Another example is AgAsS2, with a band gap of around 2.08 eV.

AgIn5S8 is characterized by a band gap of about 1.8 eV.

What is the band gap of Ag2SnSe3? It is about 0.81 eV.

AgIn(WO4)2 is known to have a band gap of 3.12 eV.

Ag2GeO3 has a band gap of 1.8 eV.

ZnAg is a metal, with no band gap.

Ag2SO3 is a wide-gap material whose band gap is around 3.31 eV.

What is the band gap of Ag2SeO3? It is 3.72 eV.

The valence and conduction bands of AgCdAsS3 are separated by 2.2 eV.

Ag8GeS6 is a semiconductor whose band gap is around 1.39 eV.